{"formula": "AgBi2Se3Cl (P21/m)", "source": "experimental", "unit cell": "25.25 Å³ per atom"}
{"formula": "Mn2AlB2 (Cmmm)", "source": "experimental", "unit cell": "a = 2.92 Å, b = 11.08 Å, c = 2.89 Å, 9.35 Å³ per atom"}
{"formula": "C12H30Cd3Cl8N4O2 (P21/c, 293 K)", "source": "experimental", "unit cell": "11.01 Å³ per atom"}
{"formula": "NaIn(WO4)2 (P2/c)", "source": "experimental", "unit cell": "a = 10.08 Å, b = 5.81 Å, c = 5.03 Å"}
{"formula": "K2MgB4H20N4 (I41/a, 298 K)", "source": "experimental", "unit cell": "a = 9.597 Å, c = 13.581 Å, 10.09 Å³ per atom"}
{"formula": "MnPt3 (Pm-3m)", "source": "experimental", "unit cell": "a = 3.89 Å"}
{"formula": "Fe2P4PbO14 (P-1, 298 K)", "source": "experimental", "unit cell": "12.16 Å³ per atom"}
{"formula": "GeH7C2I3N2 (P21, 293 K)", "source": "experimental", "unit cell": "17.80 Å³ per atom"}